Some typical values of the band-gap energy are 0.95 eV for copper indium telluride, 0.7 eV for RhTeCl, 0.73 eV for AgTe, 0 eV for titanium ditelluride, 1.32 eV for TeI (α), 0.16 eV for Pb0.94Sn0.06Se0.94Te0.06, 2.6 eV for manganese orthotellurate (Mn₃TeO₆), 2.31 eV for lithium gallium telluride, 4.14 eV for Sr₂ZnTeO₆ and 2.42 eV for CoTeO₄.